Laboratory data

formula	value (lab-measured) [muB]
La(CoP)2 (I4/mmm, powder): Ordered moment per Co atom in the collinear ferromagnetic state of LaCo2P2, with the moments perpendicular to c	0.44
Ni3TeO6 (R3, powder, 1.5 K): Ordered moment per Ni atom at 1.5 K in the collinear antiferromagnetic ground state (wavevector (0, 0, 1.5) in hexagonal axes, moments along c), refined as equal on the three Ni sites	1.93
LaVO3 (Pnma): Approximate ordered moment per V atom in the C-type antiferromagnetic state (V spins antiparallel within the Pnma ac planes, parallel along Pnma b), against a spin-only value of 2 muB	1.3
FeSe (Cmme): Approximate ordered moment per Fe atom in the pressure-induced antiferromagnetic state at 2.5 and 4.0 GPa, from saturated 57Fe hyperfine fields of about 2.5 and 3.0 T	0.2
SrCu2O3 (Cmmm): Average ordered antiferromagnetic moment per Cu atom (a-axis component, the dominant one) on Cu sites midway between Zn atoms, induced by replacing 1% of Cu with Zn; undoped SrCu2O3 is a non-magnetic spin singlet	0.037
Fe2O3 (R-3c, 77 K): Size of the ordered magnetic moment per Fe atom at 77 K in the collinear antiferromagnetic state of hematite (below the Morin transition, spins along the hexagonal c axis)	4.9
Fe2GeO4 (Fd-3m): Ordered moment per Fe atom in the low-temperature non-coplanar antiferromagnetic state of GeFe2O4 (six propagation vectors of type (2/3, 2/3, 0), spins at 120 degrees within triangular planes)	3
NaMnF4 (P21/c, powder): Weak net ferromagnetic moment per formula unit from slight spin canting in the antiferromagnetic state below 13 K, from powder magnetization extrapolated to zero field and zero temperature	0.16
BaCoSO (Cmcm, 100 K): Ordered moment per Co atom at 100 K in the antiferromagnetic state with propagation vector (1/2,0,0), moments along c and nearest neighbours antiparallel within each Co plane	3.017
Sr2Cr3(AsO)2 (I4/mmm, powder, 4 K): Ordered moment per Cr in the CrO2 planes (2a site) at 4 K; checkerboard (K2NiF4-type) antiferromagnetic order within each plane, moments along c	3.1